| formula | Sommerfeld coefficient [mJ/(mol K²)], experimental |
|---|---|
| CaPd2P2 (I4/mmm, by low-temperature heat capacity, on a single crystal) | 6.2 |
| LaH2 (Fm-3m, down to 1.2 K, from the heat capacity) | 2.4 |
| CoGeY (Pnma, below 10 K, from the specific heat, on a single crystal) | 6.6 |
| CeIn2Ni9 (P4/mbm, from the heat capacity, on a polycrystal) | 72 |
| LuGa5Co (P4/mmm, roughly, on a single crystal) | 6 |
| LaRh3B2 (P6/mmm, from the heat capacity, on a polycrystal) | 12 |
| LaPd2Ge2 (I4/mmm, below 5 K, by relaxation calorimetry, on a polycrystal) | 8.3 |
| LiOsO3 (R3c, below 20 K, from the heat capacity, on a polycrystal) | 7.7 |
| KFe2As2 (I4/mmm, from the heat capacity, on a single crystal) | 94 |
| Ru2YZn20 (Fd-3m, at a low temperature, by heat capacity, on a single crystal) | 34 |
| UGa5Ni (P4/mmm, at low temperatures, from the heat capacity, on a single crystal) | 21 |
| LaIrSi3 (I4mm, from 0.35 to 3.8 K, by relaxation calorimetry, on a polycrystal) | 4.6 |
| Mg (P63/mmc, from the heat capacity) | 1.3 |
| Cu (Fm-3m, by heat capacity, on a standard sample) | 0.69 |
| CaPd2Ge2 (I4/mmm, from 0.45 to 4.0 K, from the heat capacity, on a single crystal) | 8.8 |
| SrPtAs (P63/mmc) | 7.3 |